Values from experiment

composition, source, value [GPa per cm-1]
"AlPO4 (P3221, 296 K): Linear coefficient b in the fit P(GPa) = 0.00083 d^2 + b d for berlinite up to 10 GPa, where d (cm-1) is the pressure-induced change in the separation of the 1111 and 462 cm-1 A1 Raman modes; negative means the two modes approach each other under pressure", experimental, -0.062